AsHfOs is a metallic conductor, and has no band gap.

KHfCuS3 is known to have a band gap of 1.7 eV.

For Hf3Ge2, the band gap is zero.

For BaHf0.54Zr0.46S3, the band gap is about 1.94 eV.

NiHf2 has no band gap: it is a metal.

BaHf0.45Zr0.55S3 has a 1.88 eV band gap.